Laboratory data

Q: What Sommerfeld coefficient has been measured for SnAs (Fm-3m)?
A: 2.18 mJ/(mol K²).

Q: What Sommerfeld coefficient has been measured for NbAlNi2 (Fm-3m)?
A: 8 mJ/(mol K²).

Q: What Sommerfeld coefficient has been measured for CeNiAsO (P4/nmm)?
A: 203 mJ/(mol K²).

Q: What Sommerfeld coefficient has been measured for La3(B3Ru4)2 (Fmmm, from 1.92 to 10 K, from the heat capacity, on a polycrystal)?
A: 48.9 mJ/(mol K²).

Task: give the experimental result for LaFePO (P4/nmm, from 2 to 8 K, from the heat capacity, on a collection of single crystals).
Answer: Sommerfeld coefficient 12.7 mJ/(mol K²)

Task: give the experimental result for URu2Si2 (I4/mmm, roughly, in the hidden-order phase, from the specific heat).
Answer: Sommerfeld coefficient 65 mJ/(mol K²)

Q: What Sommerfeld coefficient has been measured for YbNi2 (Fd-3m, at a low temperature)?
A: 573 mJ/(mol K²).

Task: give the experimental result for La2Ni2In (P4/mbm, from 1 to 4 K, from the heat capacity, on single crystals).
Answer: Sommerfeld coefficient 13.01 mJ/(mol K²)

Q: What Sommerfeld coefficient has been measured for CeAgSb2 (P4/nmm, on a single crystal)?
A: 65 mJ/(mol K²).

Task: give the experimental result for AlBMo (Cmcm, from the low-temperature heat capacity, on a polycrystal).
Answer: Sommerfeld coefficient 1.94 mJ/(mol K²)

Task: give the experimental result for YbCuAl (P-62m).
Answer: Sommerfeld coefficient 260 mJ/(mol K²)

Task: give the experimental result for LaGe (Pnma, from the heat capacity, on a single crystal).
Answer: Sommerfeld coefficient 5 mJ/(mol K²)

Q: What Sommerfeld coefficient has been measured for YFe2Ge2 (I4/mmm, roughly)?
A: 100 mJ/(mol K²).

Task: give the experimental result for SrRu2As2 (I4/mmm, below 8 K, from the heat capacity, on a polycrystal).
Answer: Sommerfeld coefficient 4.1 mJ/(mol K²)

Q: What Sommerfeld coefficient has been measured for UIrSi3 (I4mm, below 4 K, from the specific heat, on a single crystal)?
A: 31 mJ/(mol K²).

Q: What Sommerfeld coefficient has been measured for CeNi9Si4 (I4/mcm, at a low temperature, from the specific heat)?
A: 155 mJ/(mol K²).

Task: give the experimental result for KFe2As2 (I4/mmm, from the heat capacity, on a single crystal).
Answer: Sommerfeld coefficient 94 mJ/(mol K²)

Task: give the experimental result for C2RhU2 (I4/mmm, in the antiferromagnetic state, by specific heat, on a polycrystal).
Answer: Sommerfeld coefficient 160 mJ/(mol K²)

Task: give the experimental result for CeRh2 (Fd-3m, at a low temperature).
Answer: Sommerfeld coefficient 20 mJ/(mol K²)

Task: give the experimental result for MnGe (P213).
Answer: Sommerfeld coefficient 16 mJ/(mol K²)